Ca2InSbO6
Band gap: 4.5 eV

La5Ti2CuS5O7
Band gap: 1.9 eV

BaTi2O5
Band gap: 3.4 eV

Y4S3(Si2O7)
Band gap: 3.6 eV